Values from experiment

compound	unit cell (experimental)
TiCu (P4/nmm)	a = 3.11 Å, c = 5.89 Å, 14.2 Å³ per atom
YNi4.25Ga0.75 (P6/mmm)	a = 4.91 Å, c = 4.04 Å
Sr2TbRuO6 (P21/c)	13.8 Å³ per atom
TaSe2 (P63/mmc, powder)	a = 3.43 Å, c = 12.71 Å